{"formula": "Sr4GaN3O (Pbca, 150 K)", "source": "experimental", "unit cell": "a = 7.4 Å, b = 24.338 Å, c = 7.404 Å, 18.52 Å³ per atom"}
{"formula": "Sc2O3 (Ia-3)", "source": "experimental", "unit cell": "a = 9.843 Å, 11.92 Å³ per atom"}
{"formula": "CeB5H7NO15 (P21/c, 173 K)", "source": "experimental", "unit cell": "9.29 Å³ per atom"}
{"formula": "Bi3.5S2Te1.5 (R-3m)", "source": "experimental", "unit cell": "a = 4.258 Å, c = 39.54 Å"}
{"formula": "La0.48Y0.52H3 (Fm-3m)", "source": "experimental", "unit cell": "a = 5.485 Å"}
{"formula": "H2C2N2Cl (P21/c, 293 K)", "source": "experimental", "unit cell": "11.97 Å³ per atom"}
{"formula": "C22H17NO3 (P-1, 150 K)", "source": "experimental", "unit cell": "9.26 Å³ per atom"}
{"formula": "ErPtGe (Pnma)", "source": "experimental", "unit cell": "a = 6.92 Å, b = 4.32 Å, c = 7.532 Å"}
{"formula": "Pr0.7Ca0.3MnO3 (Pnma, orthorhombic perovskite, Pbnm setting, 300 K)", "source": "experimental", "unit cell": "a = 5.426 Å, b = 5.478 Å, c = 7.679 Å"}
{"formula": "BeH8N2F4 (Pna21, 20 K)", "source": "experimental", "unit cell": "a = 14.997 Å, b = 5.86 Å, c = 10.402 Å, 7.62 Å³ per atom"}
{"formula": "K4BeP2 (R-3m)", "source": "experimental", "unit cell": "a = 5.588 Å, c = 25.132 Å"}
{"formula": "Ba2YbRuO6 (Fm-3m, powder, 100 K)", "source": "experimental", "unit cell": "a = 8.275 Å"}
{"formula": "Pd0.11483Ag0.88517 (Fm-3m, film)", "source": "experimental", "unit cell": "a = 4.067 Å"}
{"formula": "H3C2NO (Pc, 100 K)", "source": "experimental", "unit cell": "9.60 Å³ per atom"}
{"formula": "LaTlGeSe4 (Pbca, 175 K)", "source": "experimental", "unit cell": "a = 7.132 Å, b = 19.172 Å, c = 11.495 Å, 28.07 Å³ per atom"}
{"formula": "Bi6.6Gd0.4Fe3Ti3O21 (Fmm2, orthorhombic six-layer Aurivillius, Fm2m setting)", "source": "experimental", "unit cell": "a = 5.477 Å, b = 5.503 Å, c = 57.574 Å"}